Reported measurements

composition	ordered moment (lab-measured) [μB]
Mn3.1Ge0.9 (I4/mmm, for Mn, 295 K)	3.4
BaFe2Se2O (Pmmn, powder, for Fe, 2 K)	3.39
Eu0.95Fe4Sb12 (Im-3, for Fe, 2.3 K)	0.21
CsCoO2 (Cmce, powder, for Co, 300 K)	2.628
Co2Ti0.8Nb0.2Al (Fm-3m, for Co)	0.56
CoTiO3 (R-3, at 1.5 K, by neutron diffraction, on a powder, for Co)	3.08
Tb3NiSi2 (Pnma, at 1.5 K, by neutron diffraction, on a powder, for Tb)	9.1
Ni (Fm-3m, for Ni)	0.6
CaMnGe (P4/nmm, powder, for Mn)	3.8
HoFe11Mo (I4/mmm, for Ho, 6 K)	10
MnAlCu2 (Fm-3m, for Mn, 77 K)	3.7
Fe2.98Sn (P63/mmc, for Fe)	2.2
NpAs (Fm-3m, for Np)	2.5
RbVBr3 (P63cm, for V)	1.53
Lu(FeGe)6 (P6/mmm, powder, for Fe, 295 K)	1.45
Sr2HoRuO6 (P21/c, powder, for Ho, 10 K)	6.66
MnTe (P63/mmc, for Mn, 2 K)	4.62
Cu4O3 (I41/amd, for Cu)	0.46
Fe2O3 (Ia-3, powder, for Fe, 10 K)	3.65
LiCoPO4 (Pnma, olivine, for Co)	3.35
Cu0.979Zn0.021GeO3 (Pmma, for Cu)	0.24
Er2Ti2O7 (Fd-3m, give or take 0.2, at 0.3 K, by neutron diffraction, on a single crystal, for Er)	3.25
CaCo1.86As2 (I4/mmm, collapsed-tetragonal ThCr2Si2-type, for Co, 4 K)	0.43
Sr2YbRuO6 (P21/c, powder, monoclinic ordered double perovskite, for Ru, 2 K)	2.1
FeCl3 (R-3, for Fe, 4.2 K)	4.3
CrSb2 (Pnnm, orthorhombic marcasite, for Cr)	1.9
CaCu3Ge4O12 (Im-3, polycrystal, for Cu, 5 K)	1.1
CrSb (P63/mmc, give or take 0.4, at 25 K, by polarised neutron diffraction, on a single crystal, for Cr)	3.2
SrCo1.7Ni0.3As2 (I4/mmm, for Co, 2 K)	0.165
CaV2O4 (Pnma, powder, CaFe2O4 type, for V, 4.2 K)	1.06
Cu3Mo2O9 (Pnma, the largest of the copper sites' moments, at 1.6 K, by neutron diffraction, on a powder, for Cu)	0.74
Mn3(SeO3)3H2O (P-1, powder, triclinic selenite hydrate, for Mn, 2 K)	4.3